Experimental results

PtS2 (P-3m1) | experimental | unit cell a = 3.54 Å, c = 5.04 Å, 18.3 Å³ per atom
H7C2NCl (P21/c, 100 K) | experimental | unit cell 9.3 Å³ per atom
Ba17Er16Zn8Pt4O57 (I4/m) | experimental | unit cell a = 22.8 Å, c = 5.7 Å, 14.5 Å³ per atom
LiTa3(Bi2O7)2 (C2/c) | experimental | unit cell a = 13.02 Å, b = 7.58 Å, c = 12.23 Å
TiTeAs (Immm, 153 K) | experimental | unit cell a = 3.57 Å, b = 5.25 Å, c = 12.79 Å
C32H22Br2CuN6S4 (P-1, 293 K) | experimental | unit cell a = 11.14 Å, b = 11.88 Å, c = 14.76 Å
CeMgPt (P-62m) | experimental | unit cell a = 7.55 Å, c = 4.14 Å, 22.7 Å³ per atom
KCuO2 (Cmcm) | experimental | unit cell a = 4.38 Å, b = 11.7 Å, c = 5.42 Å, 17.3 Å³ per atom
Nb0.521V0.479C (Fm-3m) | experimental | unit cell a = 4.34 Å
NbSb2 (C2/m, polycrystal, 295 K) | experimental | unit cell a = 10.24 Å, b = 3.63 Å, c = 8.33 Å
BaFe0.5Nb0.5O3 (Pm-3m, powder, cubic perovskite, disordered B site, 5 K) | experimental | unit cell a = 4.05 Å
SiC (R3m) | experimental | unit cell a = 3.08 Å, c = 370.02 Å, 10.3 Å³ per atom